Table 9. Gap of some solids
Material	E_g (eV)
Sr2GaSbO6	3.83
MnGa2S4	3.47
Li3GaN2	4.15
GaAs0.4P0.6	2.1